It takes 2.3 eV to lift an electron across the gap of K₄Ce₂Ta₁₀O₃₀. Europium sesquioxide (Eu₂O₃) possesses a gap of around 4.3 eV. Ba₃In₂Ag₂Se₂O₅ is a semiconductor whose gap is about 1.44 eV. What is the gap of zinc metastannate (ZnSnO₃)? It is approximately 3.5 eV. Yttrium phosphate is an insulator whose gap is about 8.1 eV. The accepted value for the gap of trilead tetraoxide (Pb₃O₄) is 2.14 eV.